LaZn
Gap: 0 eV

LaIrP
Gap: 0 eV

lanthanum fluoride (LaF3)
Gap: 9.7 eV

LaOMnAs
Gap: 1.07 eV

La2CrO6
Gap: 2.39 eV

lanthanum orthochromite (LaCrO3)
Gap: 3.21 eV